For plutonium monocarbide (PuC), the bandgap is zero. Plutonium is a metal (E_g = 0 eV). What is the bandgap of UPt2? It has none, as it is a metal. Pt2Y is a metallic conductor, and has no bandgap. For cesium chloroplatinate (Cs2PtCl6), E_g = 2.16 eV. What is the bandgap of Pt3In2? It has none, as it is a metal. Pt3Y7 has a bandgap of 0 eV. It is a metal. Platinum manganese (MnPt) has a bandgap of 0 eV. It is a metal. PtTe has no bandgap: it is a metal. SmPt2Si2 has no bandgap: it is a metal.